Mg33Si16O64 (P1) by measurement -> unit cell 10.29 Å³ per atom
Zn0.9Co0.1V2O4 (Fd-3m, 300 K) by measurement -> unit cell a = 8.411 Å
Cd4SiSe6 (Cc) by measurement -> unit cell 25.83 Å³ per atom
C6H18Cl6N2Pb (Pca21, phase IV, orthorhombic layered Ruddlesden-Popper perovskite, 100 K) by measurement -> unit cell a = 16.307 Å, b = 26.293 Å, c = 7.537 Å
Mn0.97W0.03CoGe (P63/mmc, 295 K) by measurement -> unit cell a = 4.071 Å, c = 5.284 Å
Ca0.25Sr0.75Pd3P (I41md, non-centrosymmetric tetragonal antiperovskite, 295 K) by measurement -> unit cell a = 8.774 Å, c = 19.145 Å
YSiNO2 (C2/c, 296 K) by measurement -> unit cell 12.93 Å³ per atom
H7C3N2O3 (P21/c, 300 K) by measurement -> unit cell 9.14 Å³ per atom
Li2Mn(SO4)2 (P21/c, powder, 15 K) by measurement -> unit cell a = 4.981 Å, b = 8.314 Å, c = 8.838 Å
H3CO3 (P21/c, 100 K) by measurement -> unit cell 8.74 Å³ per atom
LiCoO2 (R-3m, powder, layered rhombohedral, hexagonal setting) by measurement -> unit cell a = 2.816 Å, c = 14.053 Å
LaNb2CuClO7 (P4/mmm, powder) by measurement -> unit cell a = 3.884 Å, c = 11.736 Å
C3H5NCl (P-1, 100 K) by measurement -> unit cell 9.82 Å³ per atom
SrAg1.8Ge2.2 (I4/mmm) by measurement -> unit cell a = 4.448 Å, c = 10.822 Å
Th(SO4)2 (Pbca) by measurement -> unit cell a = 9.537 Å, b = 9.115 Å, c = 13.65 Å
C5H4NO (P-1, 100 K) by measurement -> unit cell 9.26 Å³ per atom
H8PtC2N2Cl2 (P-1, 294 K) by measurement -> unit cell 10.53 Å³ per atom
LiBH3C4NO4F2 (Pnma, 110 K) by measurement -> unit cell a = 8.033 Å, b = 6.172 Å, c = 14.879 Å, 11.53 Å³ per atom
SnH14C6S2F4 (P21/c, 120 K) by measurement -> unit cell 10.43 Å³ per atom
CoC4O10N4H14 (P21/c, 150 K) by measurement -> unit cell 10.29 Å³ per atom
Fe0.7Co0.3 (Im-3m) by measurement -> unit cell a = 2.858 Å
P3N5 (Cc) by measurement -> unit cell 12.21 Å³ per atom
PtTe (R-3m, powder, 295 K) by measurement -> unit cell a = 3.958 Å, c = 19.819 Å
LiAlSi (F-43m) by measurement -> unit cell a = 5.93 Å
Ga0.95Fe0.05As (F-43m, film) by measurement -> unit cell a = 5.656 Å
K2MnF6 (Fm-3m, powder) by measurement -> unit cell a = 8.22 Å
LaCo2P2 (I4/mmm, ThCr2Si2-type, uncollapsed tetragonal) by measurement -> unit cell c = 11.04 Å
TaN (Fm-3m, powder) by measurement -> unit cell a = 4.33 Å
MoOF4 (P21/c) by measurement -> unit cell 15.25 Å³ per atom
MgF2 (P42/mnm, powder, rutile, tetragonal, 300 K) by measurement -> unit cell a = 4.623 Å, c = 3.052 Å
BiCrTeO6 (P-31c) by measurement -> unit cell a = 5.163 Å, c = 9.919 Å
Li3RuO4 (P2/c, 293 K) by measurement -> unit cell 8.96 Å³ per atom